For Li2PdO3, Eg = 2.29 eV.

What is the forbidden gap of Li2EuGeS4? It is 2.54 eV.

For Li2MnSn3S8, the forbidden gap is 1.28 eV.

The forbidden gap of Li2SrMn2N2 is 0 eV, as it is metallic.